According to lab measurements, Rb3NiF7 (P4/mbm) has a unit cell of a = 7.98 Å, c = 5.86 Å, 16.9 Å³ per atom.